The band gap is 0 eV for CeFe₉Si₄, 1.3 eV for CeYbS₃, 0 eV for CePd₂Al₃ and 0 eV for CePt₅.